Table 3. Band gap of some solids
Material	Eg (eV)
Sr2YTaO6	4.7
Ca2.5Sr0.5Ti2O7	3.9
SrHgSnS4	2.72
Sr3Sc2Cu2Se2O5	2.9